K₂Cu₂ThS₄ is characterized by a band gap of around 2.17 eV. Eg(K₄Hf₃Se₁₄) = 2.02 eV. The accepted value for the band gap of KThCuS₃ is about 2.95 eV. How wide is the band gap in K₂PdC₂? It's around 2.55 eV. KTaO₃ (perovskite) is a wide-gap material with a band gap of around 3.57 eV. Another example is potassium trifluoronickelate, with a band gap of approximately 6.2 eV.